{"formula": "Bi2O2Se (I4/mmm, longitudinal)", "source": "lab-measured", "hole mass [m_e]": 2.41}